CsAu(IO3)4 is characterized by a band gap of 2.6 eV.

The band gap of Au2Pb is 0 eV, as it is metallic.

The band gap of CsAu is around 2.5 eV.

In2Au is a metal (E_g = 0 eV).

AuSe possesses a band gap of around 0.6 eV.

AuMn is a metal (E_g = 0 eV).